Some typical values of the bandgap are 1.21 eV for TlInSe2, 1.21 eV for CuIn3Se5, 0.7 eV for Hg5In2Te8 and 1.92 eV for Ga0.90In0.10Se.